Magnesium dititanate (MgTi2O5) has a forbidden gap of approximately 3.6 eV. Barium titanate (BaTiO3) is known to have a forbidden gap of 3.22 eV. Bismuth tetratitanate has a 3.24 eV forbidden gap. Na2La2Ti3O10 has a 3.5 eV forbidden gap. The forbidden gap of titanium carbosilicide is 0 eV, as it is metallic. What is the forbidden gap of LiCu3TiSe4? It is 1.86 eV.